Bandgap
- K2Ce(PO4)2: 2.46 eV
- SiP: 1.71 eV
- NaMnPO4: 5.18 eV
- Zn3P2: 1.5 eV